Na4SnS4 has a band gap of approximately 3.25 eV. NpSn3 is a metallic conductor, and has no band gap. The band gap of NaK3Sn3Se8 (2.2 eV) is narrower than that of CaSnN2 (2.3 eV). The conduction band of Cs2MgSn3Se8 lies 1.92 eV above its valence band. For CaSnO3, the band gap is about 4.4 eV. CsSn0.28Ge0.72Br3 exhibits a band gap of 2.3 eV. With a band gap of around 0.38 eV, Ge0.825Sn0.175 is a narrow-gap material. AlSnBO4 is a wide-gap material. Its band gap is 3.73 eV. It takes 2.05 eV to lift an electron across the band gap of Mg2SnS4.